Another example is magnesium thioaluminate (MgAl2S4), with a forbidden gap of 4.14 eV. What is the forbidden gap of magnesium silicide (Mg2Si)? It is around 0.78 eV. The accepted value for the forbidden gap of Mg3Sb1.1Bi0.9 is 0.24 eV. The conduction band of trimagnesium diarsenide (Mg3As2) lies 2.6 eV above its valence band.